Laboratory data

[measured] MoO3 (Pnma): Unit-cell volume (two formula units) of the monoclinic P21/m phase of MoO3, about 1% less per formula unit than that of ordinary Pnma alpha-MoO3 (3.9628 x 13.855 x 3.6964 A for four formula units): value = 100.47 A^3
[measured] C2H2Cl4 (P21/c, 295 K): Unit-cell volume (four molecules) of beta-1,1,1,2-tetrachloroethane, P21/c, under a pressure of 2.55 GPa at 295 K; an absolute value, which falls as pressure rises: value = 505.7 A^3
[measured] TaSe2 (P63/mmc, 40 K): Unit-cell volume (two formula units) of 2H-TaSe2 at 40 K under 15.3 GPa of hydrostatic pressure (down from 127.70 A^3 at 0.3 GPa, same temperature): value = 107.1 A^3
[measured] MgSO4 (Cmcm, powder, 295 K): Unit-cell volume (four formula units) of alpha-MgSO4 under a hydrostatic pressure of 2.52 GPa at room temperature, down from 265.55 A^3 at zero pressure: value = 256.31 A^3
[measured] Fe3Sn2 (R-3m, 295 K): Volume of the hexagonal cell (six formula units) of R-3m Fe3Sn2 under a hydrostatic pressure of 26 GPa at room temperature (down from 483.6 A^3 at 1 GPa): value = 408.2 A^3
[measured] Pt (Fm-3m, polycrystal, 300 K): Zero-pressure volume of the four-atom fcc cell of Pt with 18 at.% Fe substituted, at 300 K, from a third-order Birch-Murnaghan fit to diffraction data up to 40 GPa (the volume itself, not a change; smaller than pure Pt's): value = 59.14 A^3
[measured] LaGaO3 (R-3c): Volume of one LaO12 polyhedron (volume per formula unit less the GaO6 octahedron) in R-3c LaGaO3 at a hydrostatic pressure of 8.127 GPa (down from 48.024 A^3 at 2.356 GPa): value = 46.745 A^3
[measured] B13N2 (R-3m, powder, 295 K): Volume of the hexagonal unit cell under 29.4 GPa of quasi-hydrostatic pressure at room temperature, down from 315.62 A^3 at zero pressure, with no phase transition on the way: value = 282.54 A^3
[measured] FePt (P4/mmm, polycrystal, 295 K): Volume of the two-atom primitive cell of L10 FePt under a pressure of 72.8 GPa at room temperature, down from 27.706 A^3 at 0.1 GPa, with the L10 structure kept throughout: value = 22.64 A^3
[measured] LaCuO3 (R-3c, powder): Volume per formula unit of the tetragonal perovskite form of LaCuO3 (refined in P4/m, slightly oxygen-deficient at LaCuO2.95); the volume itself, not its change from the rhombohedral R-3c form: value = 57.938 A^3